Band gap
- CePt3B: 0 eV
- PtS: 0.64 eV